Mn0.55Zn0.45GeN2's bandgap is about 2.6 eV. Mn3P is a metal (Eg = 0 eV). The bandgap of UMn2Ge2 is 0 eV, as it is metallic. Zn0.51Mn0.49Ga2Se4 is a semiconductor. Its bandgap is about 2.38 eV.